Values from experiment

| compound | unit cell, measured |
|---|---|
| K2Ni2TeO6 (P63/mcm, powder, P2-type honeycomb layered, hexagonal, 298 K) | a = 5.261 Å, c = 12.467 Å |
| HoIr2Si2 (I4/mmm, ThCr2Si2-type tetragonal, 173 K) | a = 4.048 Å, c = 9.884 Å |
| Dy0.8Ho0.2MnO3 (Pnma, orthorhombic perovskite, Pbnm setting, 4 K) | a = 5.268 Å, b = 5.835 Å, c = 7.358 Å |
| Mo0.495W0.505Te2 (Pmn21, 300 K) | c = 13.946 Å |
| Ag0.75Ga0.25 (P63/mmc) | a = 2.887 Å, c = 4.675 Å |
| NbCu3Se4 (P-43m, powder) | a = 5.654 Å |
| FeAsH4O6 (Pbca) | a = 8.937 Å, b = 9.996 Å, c = 10.278 Å, 9.56 Å³ per atom |
| LaTe3 (Cmcm, powder) | a = 4.392 Å, b = 26.245 Å, c = 4.417 Å |
| Zn0.844Mg0.156O (P63mc) | a = 3.254 Å, c = 5.189 Å |
| Zn2P2H2CO7 (C2/c, 296 K) | 11.84 Å³ per atom |
| Ca2PI (R-3m) | a = 4.31 Å, c = 22.19 Å, 29.75 Å³ per atom |
| Co2FeAl0.6Si0.4 (Fm-3m) | a = 5.69 Å |
| Pd0.96Te1.01As0.03 (P63/mmc) | a = 4.122 Å, c = 5.647 Å |
| CaCo2Ge2 (I4/mmm) | a = 4 Å, c = 10.33 Å |
| Ge0.92Fe0.08Te (R3m, film, 295 K) | c = 10.541 Å |
| NiAg2O2 (R-3m) | a = 2.915 Å, c = 24.092 Å, 11.82 Å³ per atom |
| EuLiGe2 (Pnma, 200 K) | c = 11.01 Å |
| NaZnP2HClO7 (P41212) | a = 7.687 Å, c = 20.529 Å, 11.66 Å³ per atom |
| InGaS3 (Cmc21) | a = 3.811 Å, b = 19.06 Å, c = 6.194 Å |
| Er0.75Y0.25FeO3 (Pnma, 295 K) | b = 7.604 Å |
| LiTa3O8 (C2/c) | 11.41 Å³ per atom |
| Na0.96In0.96Sn1.04O4 (Pnma, 298 K) | a = 9.532 Å, b = 3.172 Å, c = 11.293 Å |
| CaH6C6O8 (P-421c, 100 K) | a = 7.87 Å, c = 13.437 Å, 9.91 Å³ per atom |
| CaHfN2 (Fm-3m, powder, cation-disordered rocksalt) | a = 4.722 Å |
| C10IOF4 (P21/c, 100 K) | 13.07 Å³ per atom |
| YVO4 (I41/amd, powder) | a = 7.116 Å, c = 6.287 Å |
| YbBi2ClO4 (P4/mmm, powder, tetragonal P4/mmm, 30 K) | a = 3.82 Å, c = 8.817 Å |
| Ba2NiSi3 (P-62m, 293 K) | a = 11.392 Å, c = 3.938 Å |
| C10H10Ru (Pnma, 292 K) | a = 7.108 Å, b = 8.974 Å, c = 12.782 Å, 9.71 Å³ per atom |
| FeRh (Pm-3m) | a = 2.993 Å, 13.41 Å³ per atom |
| PrNiO3 (Pnma) | a = 5.375 Å, b = 7.619 Å, c = 5.415 Å, 11.09 Å³ per atom |
| Hf0.8Zr0.2C0.82 (Fm-3m) | a = 4.647 Å |